In3As2P's gap is 0.7 eV.

Another example is yttrium indate (YInO3), with a gap of approximately 3.8 eV.

It takes 1.37 eV to lift an electron across the gap of Na3InP2.

For Ce3PtIn11, the gap is zero.

What is the gap of hafnium indium carbide (Hf2InC)? It has none, as it is a metal.

For AgIn2, the gap is zero.